How wide is the band gap in RuS1.90? It's around 1.25 eV. The band gap of LaRu₂Si₂ is 0 eV, as it is metallic. What is the band gap of ZrRuAs? It has none, as it is a metal. YB₂Ru₃ is a metal ($E_g$ = 0 eV). The accepted value for the band gap of RuSbTe is around 0.5 eV. Another example is RuAs₂, with a band gap of 0.8 eV. Another example is RuS1.95, with a band gap of around 1.36 eV. The band gap in RuSi0.5Ge0.5 amounts to about 0.2 eV. RuP₄'s band gap is around 0.38 eV. SrRuO₃ is metallic, so its band gap is 0 eV.